When SrRu4As12 (Im-3, polycrystal) is measured, the unit cell is a = 8.52 Å. When C9H6AuClN3PS3 (P-1, 100 K) is measured, the unit cell is 14.0 Å³ per atom.